Band gap
- LaPt4Ge12: 0 eV
- Li2MgGeO4: 5.47 eV
- Li2In2GeSe6: 2.3 eV
- Cu2BaGeSe4: 1.88 eV
- MnGeN2: 2.5 eV
- Ge(BiTe2)2: 0.2 eV